Some typical values of the energy gap are 1.7 eV for AgGaSnSe4, 0.4 eV for Ga0.6In0.4Sb, 0.68 eV for GaAs0.2Sb0.8, 0.35 eV for BaGa2Sb2, 2.28 eV for Cu0.665Ga0.635Ge0.36S2, 4.79 eV for Al0.2Ga1.8O3, 1.63 eV for Ba2GaSe4, 1.5 eV for NiGa2S4, 2.28 eV for Cu0.645Ga0.615Ge0.38S2 and 3.72 eV for Li0.9Zn0.1Ge1.9Ga0.1N3.